Ba₂FeBiS₅
Band-gap energy: 1.28 eV

FeB
Band-gap energy: 0 eV

Fe₂SiS₄
Band-gap energy: 1.54 eV

FeP₂
Band-gap energy: 0.37 eV

In2FeS3.6Se0.4
Band-gap energy: 1.33 eV

K0.8Fe1.6Se2
Band-gap energy: 0.5 eV

CrFeAs
Band-gap energy: 0 eV

FeNb₂O₆
Band-gap energy: 2.08 eV

Fe₃Sc₂Si₅
Band-gap energy: 0 eV

Fe₁₀Ti₁₀O₃₅
Band-gap energy: 2.5 eV